ErB4Rh4 has no band gap: it is a metal.

Another example is CsZnErTe3, with a band gap of 2.12 eV.